The forbidden gap is 4.4 eV for strontium thiogallate (SrGa2S4), 0 eV for nickel cobalt sulfide (NiCo2S4), 1.36 eV for GeS0.46Se0.54, 0 eV for HoMo6S8, 1.73 eV for HfS1.6Se0.4 and 2.6 eV for CdLa2S4.